| Material | Band gap (eV) |
|---|---|
| Ga2SnTa5 | 0 |
| Nb2Sn2O7 | 2.3 |
| Cs2SnS14 | 2.44 |
| NaSnAsS4 | 2.17 |
| CsSn2Br5 | 3.3 |
| Cu2ZnSn0.5Si0.5S4 | 1.7 |
| InSn | 0 |
| Mg2SnS4 | 2.05 |
| Pb0.8Sn0.2S | 1.22 |
| ScV6Sn6 | 0 |